Band gap
- VN: 0 eV
- Bi0.6Dy0.4VO4: 2.62 eV
- V₂PbO₆: 2.6 eV
- VC: 0 eV